UAs has no band gap: it is a metal.

UPt5 is a metal ($E_g$ = 0 eV).

For USbTe, the band gap is zero.

For UIr3, the band gap is zero.

For UPt4Ir, the band gap is zero.

The band gap of UFe2Si2 is 0 eV, as it is metallic.